| Crystal | $E_g$ (eV) |
|---|---|
| SrRuO₃ | 0 |
| Bi₃SbO₇ | 2.71 |
| YbFeO₃ | 2.1 |
| SrIn₂O₄ | 3.6 |
| Li₂MnO₃ | 2.17 |
| SrHfO₃ | 6.1 |